With a band gap of 2.9 eV, KSbP2S6 is a semiconductor. Cs2KBiCl6 has a wider band gap (3.35 eV) than K2FeGe3Se8 (1.95 eV). For K6CdTe4, $E_g$ = 2.51 eV.